Table 3. Band gap of some solids
Material	$E_g$ (eV)
Zn0.1Cd0.9Te0.1S0.9	2.16
CoTeO4	2.42
Cr2Ge2Te6	0.6
Li2TiTeO6	3.67
Rb2Te	3.3
Cd0.9766Zn0.0234Te	1.51
CsZnPrTe3	2.12
LiCu3TiTe4	1.34
K2TeI6	1.38
Cd0.2595Hg0.7405Te	0.16